The conduction band of Cu2ZnSn0.5Si0.5S4 lies 1.7 eV above its valence band.

Pb0.8Sn0.2Te is characterized by a band gap of 0.2 eV.